Some typical values of the band gap are 2.9 eV for Zn2In2O5, 3.23 eV for Zn2InGaO5, 3.28 eV for Zn2NBr, 3.42 eV for ZnAl2S4, 3.34 eV for K10Zn4Ge4S17, 0 eV for CeMgZn2, 2.12 eV for CsZnLaTe3, 2.43 eV for Zn5CdSe6, 0 eV for Ti0.75Zr0.25 and 3.78 eV for Rb2ZrCl4Br2.